Eg(BaCuTeF) = 2.3 eV.

Another example is potassium hexabromotellurate (K₂TeBr₆), with a bandgap of approximately 2.17 eV.

Take the bandgap of Hg₃Te₂UCl₆ to be 2.6 eV.

How wide is the bandgap in MgZn₃Te₄? It's approximately 2.4 eV.